Experimental results

NiH12SO10 (P43212, 25 K) by measurement -> unit cell a = 6.778 Å, c = 18.176 Å, 8.70 Å³ per atom
ErSiIr (Pnma) by measurement -> unit cell a = 6.735 Å, b = 4.159 Å, c = 7.444 Å, 17.38 Å³ per atom